SnTe ($E_g$ = 0.18 eV) is a narrow-gap material. Ag3Sn has no energy gap: it is a metal. The conduction band of Rb2SnBr3Cl3 lies about 3.14 eV above its valence band. For ScPd2Sn, the energy gap is zero. $E_g$(CsSn2Br5) = 3.3 eV. Take the energy gap of SnWO4 (α) to be around 1.7 eV. Take the energy gap of Ag2BaSnS4 to be approximately 1.88 eV. With an energy gap of about 2.01 eV, SnS1.88Se0.12 is a semiconductor. BaSn3 is a metal ($E_g$ = 0 eV). With an energy gap of approximately 1.16 eV, ZrSnS3 is a semiconductor.